Values from experiment

| composition | band gap [eV], measured |
|---|---|
| TlBiP2Se6 (P21/c, powder, diffuse reflectance, 295 K) | 1.2 |
| Ti(Bi3O5)4 (I23, optical absorption edge) | 3.1 |
| NbS3 (P-1, photoconduction edge) | 1.0 |
| BiSI (Pnma, film, orthorhombic paraelectric, transmittance and reflectance) | 1.6 |